With a band gap of about 3.5 eV, potassium calcium niobate is a wide-gap material. E_g(Y4O4Se2.83) = 1.28 eV.